[measured] Ta2C (P-3m1, polycrystal): Solubility limit of Zr on the Ta sites of carbon-ordered alpha-Ta2C at 1500 °C, in equilibrium with Ta metal and (Zr,Ta) monocarbide (approximate share of Ta replaced): value = 20 mol% Zr2C